| Compound | Band gap (eV) |
|---|---|
| CeClO | 3.05 |
| Ce3Sb4Au3 | 0.07 |
| Ce2SiS5 | 2.34 |
| CeRhIn5 | 0 |
| CePdIn | 0 |
| CeRh3B2 | 0 |